| Compound | $E_g$ (eV) |
|---|---|
| nickel thiogallate | 1.5 |
| Na2SrGeS4 | 3.8 |
| Sr18Ge9O5S31 | 3.61 |
| copper thiogallate (CuGaS2) | 2.43 |